What is the gap of copper antimony diselenide (CuSbSe2)? It is 1.1 eV.

The conduction band of Cd4GeSe6 lies 1.77 eV above its valence band.

Antimony selenobromide (SbSeBr) (E_g = 1.84 eV) is a semiconductor.

E_g(Ba3In2Ag2Se2O5) = 1.44 eV.

Ga2SeTe2 is known to have a gap of 1.27 eV.

With a gap of approximately 2.06 eV, Bi2Pd(SeO3)4 is a semiconductor.